C30H38N2O2S2 possesses a forbidden gap of 2.52 eV.

Ca2Si5N8 (E_g = 4.96 eV) is a wide-gap material.

The forbidden gap in BaSiN2 amounts to 4.1 eV.

Zn2NBr exhibits a forbidden gap of 3.28 eV.

SrTaO2N is characterized by a forbidden gap of around 2.1 eV.

Li0.8Zn0.2Ge1.8Ga0.2N3 is characterized by a forbidden gap of 3.54 eV.